Experimental results

CaPb3 (Pm-3m, powder): Slope of the cubic lattice constant of Ca(Pb,Sn)3 against the Sn atomic fraction counted over all atoms (0 in CaPb3, 0.75 in CaSn3), from a linear fit on the Sn-rich side, Sn atomic fraction 0.35 to 0.75 (47% to 100% of Pb replaced), with intercept 4.8979 Å. Negative means Sn shrinks the cell by measurement -> value -0.211 Å per unit Sn atomic fraction of all atoms